BaZnBi₂
Energy gap: 0 eV

Zn0.9Ga0.1N0.1O0.9
Energy gap: 2.82 eV